| Compound | Band gap (eV) |
|---|---|
| CdGa2O4 | 3.5 |
| Nb8Cu2O21 | 1.65 |
| Mn4Ta2O9 | 3.5 |
| La3SnGa5O14 | 4.6 |
| Li2Nd2Ti3O10 | 3.65 |
| KH2PO4 | 7.0 |
| CsNdTa2O7 | 4.4 |
| La2Mn2Se2O3 | 1.38 |
| Dy4Ti(SeO)4 | 0.31 |
| GdCrO3 | 3.21 |